| compound | ordered moment [μB], measured |
|---|---|
| Fe(SbO2)2 (P42/mbc, powder, for Fe, 4.2 K) | 3.8 |
| Yb2Ir2O7 (Fd-3m, powder, pyrochlore, for Ir) | 0.44 |
| TbInAu (P-62m, give or take 0.1, by neutron diffraction, for Tb) | 7.8 |
| Pb2CoTeO6 (P21/c, at 5 K, by neutron diffraction, on a powder, for Co) | 2.43 |
| TbCrO4 (I41/a, powder, for Cr, 2 K) | 1.089 |
| Ba2FeMoO6 (Fm-3m, powder, for Mo, 10 K) | -0.58 |
| DyTiSi (P4/nmm, powder, for Dy, 2 K) | 9.4 |
| LaMn2Ge1.06Si0.94 (I4/mmm, ThCr2Si2-type tetragonal, for Mn, 29 K) | 2.66 |
| CrAgSe2 (R3m, at 1.5 K, by neutron diffraction, on a powder, for Cr) | 2.53 |
| Mn2Sb (P4/nmm, the larger of two Mn sites' moments, by neutron diffraction, for Mn) | 3.87 |
| CrGa2Sb2 (Iba2, ceramic, orthorhombic Iba2, for Cr) | 1.5 |
| Mn(OH)2 (P-3m1, at a low temperature, for Mn) | 4.95 |
| Mn3AgN (Pm-3m, powder, for Mn, 4.2 K) | 3.1 |
| CuCrO2 (R-3m, give or take 0.2, the largest moment of an elliptical helix, at 5 K, by neutron diffraction, on a single crystal, for Cr) | 2.8 |
| NdMnGe (P4/nmm, powder, for Mn, 2 K) | 3.17 |
| TbGa5Co (P4/mmm, powder, for Tb, 1.5 K) | 8.92 |
| Mn2CoGa (F-43m, for Mn, 295 K) | 3.2 |
| UO2 (Fm-3m, fluorite, for U, 5 K) | 1.74 |
| NaCeO2 (I41/amd, powder, for Ce, 1.5 K) | 0.57 |
| Tb2Ir2O7 (Fd-3m, powder, pyrochlore, for Ir) | 0.55 |
| LiYbF4 (I41/a, give or take 0.1, at 0.05 K, by neutron diffraction, on a powder, for Yb) | 1.9 |
| Cr (Im-3m, bcc, spin-density-wave antiferromagnet, for Cr) | 0.59 |
| Mn2GaC (P63/mmc, film, 150 nm, for Mn, 300 K) | 1.51 |
| EuMnAsF (P4/nmm, powder, ZrCuSiAs-type (1111) tetragonal, for Mn, 1.5 K) | 3.56 |